Some typical values of the energy gap are 1.05 eV for CuCd2InSe4 and 2.25 eV for EuCdGeSe4.